Take the bandgap of CdSnSCl2 to be 2.87 eV.

Gd2SnSe5 (E_g = 1.7 eV) is a semiconductor.

Ca2SnS4 is characterized by a bandgap of approximately 2.32 eV.

Pb0.85Sn0.15Te is known to have a bandgap of 0.11 eV.

The valence and conduction bands of BaHgSnSe4 are separated by 1.98 eV.

It takes 1.44 eV to lift an electron across the bandgap of Tl2SnS3.